Take the band gap of TaS3 to be around 0.14 eV. Hg3TaF6 is a metal ($E_g$ = 0 eV). BaTa2V2O11 is a semiconductor whose band gap is around 2.36 eV. For TaReSi, the band gap is zero. CrTaO4 is characterized by a band gap of about 2.82 eV. The band gap in TaIrSn amounts to around 2.4 eV. OsTa is metallic, so its band gap is 0 eV. Another example is TaFeSb, with a band gap of around 0.53 eV. Ba2YTaO6 is known to have a band gap of approximately 4.6 eV. The band gap of TaV2 is 0 eV, as it is metallic.